UPtGa5 has no band gap: it is a metal. What is the band gap of UIr3? It has none, as it is a metal. UAu2In is metallic, so its band gap is 0 eV. The band gap of UGe3 is 0 eV, as it is metallic.